Li2CdGeS4
Energy gap: 3.15 eV

strontium thiogallate
Energy gap: 4.4 eV

ZrSnS3
Energy gap: 1.16 eV

tin(II) sulfide (SnS)
Energy gap: 1.08 eV

Na3Cu4S4
Energy gap: 0 eV

CsYbZnS3
Energy gap: 2.61 eV

gallium sesquisulfide (Ga2S3)
Energy gap: 2.84 eV

ZnS0.5Te0.5
Energy gap: 2.36 eV

KBa2SnS4Cl
Energy gap: 2.3 eV

BaHf0.64Zr0.36S3
Energy gap: 1.96 eV